SrBi₂O₆
Forbidden gap: 1.93 eV

Sr₂GaSbO₆
Forbidden gap: 3.83 eV